Experimental results

## ZnS (F-43m, from the gap's dependence on isotopic mass, by photoluminescence, on single crystals)
Measured results
zero-point shift of the gap: -105 meV

## InAs (F-43m, from extrapolating its measured dependence on temperature)
Measured results
zero-point shift of the gap: -21 meV